Table 8. Gap of some solids
Material	E_g (eV)
EuV₂BiO₈	2.64
Ti0.993V0.007O2	3.18